Going from Ag₂MnSnS₄ to Li₂CdSnS₄, the energy gap rises from 2.0 eV to 3.26 eV.

The energy gap of NbNi₂Sn is 0 eV, as it is metallic.

SiSn₂S₄ exhibits an energy gap of about 2.0 eV.

The conduction band of K₂Ag₂Sn₂S₆ lies 2.43 eV above its valence band.

YbZnSn is a metal ($E_g$ = 0 eV).

The energy gap of ZnCu1.6Ag0.4SnSe4 is around 0.95 eV.

Sodium orthothiostannate (Na₄SnS₄) is characterized by an energy gap of 3.25 eV.

It takes around 1.87 eV to lift an electron across the energy gap of CsSnCl0.3Br2.7.

In₄SnSe₄ is known to have an energy gap of 1.6 eV.